Cs4MnSb2Cl12
Gap: 2.98 eV

RuSb2Te
Gap: 1.2 eV

antimony sulphoiodide (SbSI)
Gap: 1.84 eV

yttrium platinum antimonide (YPtSb)
Gap: 0.16 eV